Experimental results

[lab-measured] Mg (P63/mmc, hcp, 273 K): linear thermal expansion coefficient = 25 10⁻⁶/K
[lab-measured] TiC (Fm-3m, polycrystal, 100% dense, 296 to 1273 K): linear thermal expansion coefficient = 8.524 10⁻⁶/K
[lab-measured] MgSO4 (Cmcm, powder, along a, 300 K): linear thermal expansion coefficient = 7.3 10⁻⁶/K
[lab-measured] Bi2WO6 (Pca21, powder, along c, 298 K): linear thermal expansion coefficient = 11.7 10⁻⁶/K
[lab-measured] MgSiN2 (Pna21, powder, along c, 300 K): linear thermal expansion coefficient = 4 10⁻⁶/K
[lab-measured] TaC0.94 (Fm-3m, 98.3% dense, 298 to 2273 K): linear thermal expansion coefficient = 7.08 10⁻⁶/K
[lab-measured] CaAl2SiO6 (C2/c, along c, 298 to 1473 K): linear thermal expansion coefficient = 8.88 10⁻⁶/K
[lab-measured] Ti4AlN3 (P63/mmc, powder, in the basal plane, 298 to 1073 K): linear thermal expansion coefficient = 8.3 10⁻⁶/K